Values from experiment

| composition | resistivity [μΩ cm], measured |
|---|---|
| YIn3 (Pm-3m, 295 K) | 8 |